Experimental results

Researchers measured H7C3SN3O4 (P21/c, 130 K) and found that its unit cell is 9.39 Å³ per atom.
When Ba(FeSb3)4 (Im-3, polycrystal) is measured, the unit cell is a = 9.201 Å.
Researchers measured AgP2 (P21/c) and found that its unit cell is a = 6.217 Å, b = 5.059 Å, c = 7.806 Å.
Researchers measured C28H16N4O2S2 (P-1, 298 K) and found that its unit cell is a = 8.693 Å, b = 9.371 Å, c = 7.302 Å.